Cobalt(II) iodate (Eg = 3.7 eV) is a wide-gap material. Tm(IO3)3 exhibits a band gap of 4.1 eV. With a band gap of 2.07 eV, Cs3Bi2I6Cl3 is a semiconductor. BiOBr0.625I0.375 is a semiconductor with a band gap of 1.84 eV. Caesium antimony iodide (Cs3Sb2I9) is a semiconductor whose band gap is 2.04 eV. Another example is lead(II) iodide, with a band gap of around 2.32 eV. Cs2SnI3Br3 is characterized by a band gap of 1.43 eV. The band gap of sodium iodide is 5.9 eV. Cadmium(II) iodide (CdI2)'s band gap is about 3.5 eV. Take the band gap of potassium iodide to be approximately 6.2 eV.